SrBiClO2 is a wide-gap material. Its energy gap is approximately 3.5 eV.

CsBiC4 has an energy gap of 0 eV. It is a metal.

The energy gap of GeSbBiTe4 is about 0.2 eV.

AgBi2 is a metallic conductor, and has no energy gap.